Reported measurements

| composition | value [eV], lab-measured |
|---|---|
| Ba(CdP)2 (P-3m1, powder, 298 K): Photon energy of the weak defect-related photoluminescence peak of undoped BaCd2P2 at 298 K, lying below the band-to-band peak at 1.46 eV. It is put down to a probable shallow defect level; the source identifies neither the defect nor its concentration | 1.27 |
| Ga2O3 (R-3c, corundum (alpha), 300 K): bowing b of direct optical gap, Eg(x) = (1-x)Eg[Ga2O3 | 1.1 |
| AlCuS2 (I-42d, nanostructure): Bowing coefficient of the band gap of CuAl(x)Fe(1-x)S2 nanocrystals, with Fe replacing Al (not Cu) over the whole range, as the gap falls from 3.48 eV in CuAlS2 to 0.53 eV in CuFeS2 | 1.59 |
| LuPO4 (I41/amd, powder): Depth of the Tb hole trap above the valence band in LuPO4 minus that in YPO4, across the Y(1-x)Lu(x)PO4 series (positive: replacing all Lu by Y makes the trap shallower, ascribed to a rise of the valence-band top); approximate, from variable heating rates, while the 65 K glow-peak shift alone implies 0.2 eV | 0.4 |
| ScF3 (Pm-3m): Activation enthalpy of fluoride-ion conduction in undoped cubic ScF3 (± 0.05 eV; Arrhenius fit of σT, measured from 350 to 833 K), which the authors ascribe to anion Frenkel defects (F vacancies plus F interstitials). It is the overall barrier to transport, not split into formation and migration parts, so it is not the formation energy of a lone F vacancy | 1.13 |
| InSe (P-6m2, 10 K): Approximate photoluminescence peak energy at 10 K of excitons bound to vacancies made in InSe by Ar plasma (taken by the authors to be Se vacancies); it lies below the free-exciton peak at about 1.31 eV and grows with plasma exposure | 1.28 |
| NaCl (Fm-3m, film): Lowering of the work function of Ag(001) by ultrathin NaCl islands (bare silver minus NaCl-covered silver, +/- 0.03 eV). It does not change with NaCl thickness from 1 to 6 monolayers. The films are supported and cube-faced, not free-standing (110) slabs | 0.69 |
| Co (Fm-3m): Heat of solution of one interstitial C atom in fcc cobalt relative to graphite, as the Arrhenius slope of the high-temperature carbon solubility (positive: dissolving absorbs heat, precipitating releases it) | 0.791 |
| ZrO2 (Fm-3m): Activation energy of Zr lattice diffusion (+/- 0.1 eV) in cubic zirconia with 18 mol% Y2O3 at 1100-1300 C, attributed to Zr vacancies bound to an oxygen vacancy; an apparent total energy for forming and moving the defect, not the vacancy formation energy alone | 5.3 |
| SrTiO3 (Pm-3m, film): Binding energy of the occupied in-gap Ir4+ 5d level in SrTiO3 with 5% Ir on the Ti site (not the Sr site): photoemission peak position below the Fermi level (Au reference), positive meaning deeper | 2.24 |
| KCl (Fm-3m): Enthalpy to form one Schottky pair (one K vacancy plus one Cl vacancy, separated) in KCl, from a fit without long-range Coulomb interactions between defects; positive means it costs energy | 2.59 |
| Te2Mo (P63/mmc, film, 2 layers): Splitting between the two highest valence bands at K (upper minus lower, from spin-orbit and interlayer coupling) in bilayer 2H-MoTe2 | 0.225 |